LiBO2
Band gap: 7.56 eV

Ba2YNbO6
Band gap: 3.8 eV